Going from InSb2S4Cl to Hg4BiS2Cl5, the bandgap rises from 1.8 eV to 2.52 eV.

KClO3's bandgap is 8.0 eV.

CsCl is an insulator with a bandgap of 8.3 eV.

The valence and conduction bands of Cs2SnCl5.6Br0.4 are separated by 3.87 eV.

For La3Se4Cl, E_g = 1.75 eV.